Band gap
- SrAlGe: 0 eV
- V5Ge3: 0 eV
- V3Ge2: 0 eV
- titanium digermanide: 0 eV